Experimental results

- Re3Se4Cl (P-1, powder, 298 K): heat capacity (experimental) 193.8 J/(mol K)
- Zr(WO4)2 (P213, 298.15 K): heat capacity (experimental) 207 J/(mol K)
- FeS2 (Pnnm, 298.15 K): heat capacity (experimental) 62.43 J/(mol K)
- FeCl2 (R-3m, 298.15 K): heat capacity (experimental) 76.59 J/(mol K)
- SrCr2As2 (I4/mmm, 300 K): heat capacity (experimental) 121 J/(mol K)
- Ce3TiSb5 (P63/mcm, 300 K): heat capacity (experimental) 224 J/(mol K)
- Y (P63/mmc, 298.15 K): heat capacity (experimental) 26.5 J/(mol K)
- KTcO4 (I41/a, 298.15 K): heat capacity (experimental) 123.3 J/(mol K)
- Nb0.75Sn0.25 (Pm-3n, 300 K): heat capacity (experimental) 24.18 J/(mol K)
- MnO2.16H0.32 (I4/m, 298.15 K): heat capacity (experimental) 62.33 J/(mol K)
- Ag2MoO4 (Fd-3m, 298.15 K): heat capacity (experimental) 146.2 J/(mol K)
- TbPO4 (I41/amd, 298.15 K): heat capacity (experimental) 105.3 J/(mol K)
- C3H7NO2 (P-1, 300 K): heat capacity (experimental) 156.4 J/(mol K)
- NaVO3 (C2/c, 298 K): heat capacity (experimental) 97.6 J/(mol K)
- CaPd2As2 (I4/mmm, 300 K): heat capacity (experimental) 123 J/(mol K)
- InSe (R3m, 298.15 K): heat capacity (experimental) 49.42 J/(mol K)